Band gap
- BaMnSnS4: 1.9 eV
- copper aluminum sulfide (CuAlS2): 3.5 eV
- copper zinc silicon sulfide (Cu2ZnSiS4): 3.04 eV
- HfS1.36Se0.64: 1.66 eV
- Cs(SbS2)2: 2.05 eV
- KInSnS4: 2.3 eV